The bandgap in Cs2SnGeBr6 amounts to around 1.9 eV.

CsAu exhibits a bandgap of about 2.5 eV.

CsEuAsS3's bandgap is 2.0 eV.

Another example is Cs(SbS2)2, with a bandgap of approximately 2.05 eV.

It takes about 3.35 eV to lift an electron across the bandgap of Cs2KBiCl6.

With a bandgap of 3.5 eV, CsMg0.25W1.75O6 is a wide-gap material.